Table 1. Band gap of some solids
Material	$E_g$ (eV)
AgBr0.75I0.25	2.45
CsSnBrCl₂	2.42
rubidium bromide (RbBr)	7.4
C₁₆H₂₄Br₂Cl₂CuN₂	2.09